Values from experiment

formula, source, highest zone-centre phonon [cm⁻¹]
"K2SiF6 (Fm-3m, powder)", lab-measured, 740
Sr2Fe0.25Ni0.75TeO6 (C2/m), lab-measured, 757
"Ni(OH)2 (P-3m1, powder)", lab-measured, 3634
"YCrO4 (I41/amd, powder)", lab-measured, 863.1
"Sr2Nb2O7 (Cmc21, 300 K)", lab-measured, 864.9
"BaTi2O5 (C2, nanostructure)", lab-measured, 881
"C4HClN2S2 (P21/c, 5-layer polytype)", lab-measured, 3077
"CeO2 (Fm-3m, fluorite)", lab-measured, 465
Si(Bi3O5)4 (I23), lab-measured, 827
"Bi2Te3 (R-3m, film, 50 nm)", lab-measured, 132.7
"Pt3Te4 (R-3m, film)", lab-measured, 187.2
ZrS3 (P21/m), lab-measured, 525
C12H11N2O8V (P21/m), lab-measured, 3393
PbWO4 (P21/c), lab-measured, 870
"TiAl(MoC)2 (P63/mmc, powder)", lab-measured, 704.2
"MnO2 (Fd-3m, powder, lambda, delithiated spinel)", lab-measured, 640